WO3
Energy gap: 2.7 eV

SrGa2O4
Energy gap: 4.7 eV

YbAlO3
Energy gap: 5.0 eV

NaBiO3
Energy gap: 2.6 eV

Li2RuO3
Energy gap: 0.11 eV

Bi2O3 (α)
Energy gap: 2.85 eV